SrCuO2 (P4/mmm) | measured | unit cell a = 3.928 Å, c = 3.433 Å
Fe0.905Si0.095 (Im-3m) | measured | unit cell a = 2.86 Å
ScRh3B (Pm-3m, powder) | measured | unit cell a = 4.08 Å
BaY2Te4 (Pnma, 153 K) | measured | unit cell a = 13.646 Å, b = 4.443 Å, c = 16.141 Å